[experimental] GeTe (R3m): Entropy gained when rhombohedral (R3m) GeTe turns into the cubic rocksalt phase on heating: low end of the range 0.9 to 3.1 J/(mol K) found for samples of differing stoichiometry: value = 0.9 J/(mol K)